[experimental] CaBi2 (Cmcm, 300 K): resistivity = 47.34 μΩ cm
[experimental] Ca3Ir4Ge4 (I-43m, polycrystal, 300 K): resistivity = 400 μΩ cm
[experimental] Al(FeB)2 (Cmmm, polycrystal, 295 K): resistivity = 230 μΩ cm
[experimental] AlCo (Pm-3m, 295 K): resistivity = 14 μΩ cm
[experimental] UIr2 (Fd-3m, polycrystal, 300 K): resistivity = 122 μΩ cm
[experimental] LiC6 (P6/mmm, film, in the basal plane, 295 K): resistivity = 3.1 μΩ cm
[experimental] SrPd2As2 (I4/mmm, in the basal plane, 300 K): resistivity = 20 μΩ cm
[experimental] NaAl0.99Ga0.01Ge (P4/nmm, in the basal plane, 300 K): resistivity = 1500 μΩ cm